TePb (Fm-3m, powder): Zero-pressure volume per formula unit of PbTe after the change from rocksalt to the CsCl-type (Pm-3m) structure, extrapolated from high-pressure data with the bulk modulus's pressure derivative fixed at 4 | measured | value 60.8 A^3 per formula unit
YVO4 (I41/amd, powder): Volume per formula unit of Y0.98Bi0.02VO4, the Sc-free reference of a series in which Sc replaces Y | measured | value 79.9 A^3 per formula unit
YVO4 (I41/amd, powder): Volume per formula unit with Sc on 60% of the Y sites, in YVO4 that also has 2% Bi (down from 79.9 A^3 without Sc) | measured | value 74.7 A^3 per formula unit
LiGaO2 (Pna21): Measured volume per formula unit of LiGaO2 after the change from Pna21 to the R-3m (alpha) phase, down from a measured 43.471 A^3 in the Pna21 phase | measured | value 35.394 A^3 per formula unit